ZnCdSe2
Band gap: 2.1 eV

CuInS0.4Se1.6
Band gap: 0.99 eV

SnMo6Se8
Band gap: 0 eV

Pb7Bi4Se13
Band gap: 0.29 eV

Ba3Sc2Cu2Se2O5
Band gap: 3.09 eV

Se0.5Te0.5
Band gap: 0.75 eV

Y4Ti(SeO)4
Band gap: 0.32 eV

Tb4O4Se3
Band gap: 1.38 eV

GaS0.37Se0.63
Band gap: 2.24 eV

TaAgSe2O7
Band gap: 3.55 eV